{"formula": "SrFeO3 (Pm-3m, powder, 295 K): Saturation magnetisation per formula unit at room temperature (not the low-temperature limit) of cubic SrFe0.6Ni0.4O3, where replacing 40% of the Fe by Ni turns the helical antiferromagnet SrFeO3 into a ferromagnet ordering above room temperature", "source": "measured", "value [muB per formula unit]": 1.16}
{"formula": "Fe4N (Pm-3m, powder): Total magnetic moment of ferromagnetic Fe4N (all Fe spins parallel), per cubic cell of one Fe4N formula unit", "source": "measured", "value [muB per formula unit]": 9.1}